Strontium monoaluminate (SrAl2O4) (Eg = 6.5 eV) is an insulator. How wide is the gap in Y3GaO6? It's approximately 5.49 eV.